Table 6. Energy gap of some solids
Material	Eg (eV)
Cu2S (chalcocite)	1.2
OsAsS	1.3
RuS2	1.3
LaS1.86Se0.14	2.5
Na6ZnS4	3.47
CdAl2S4	4.2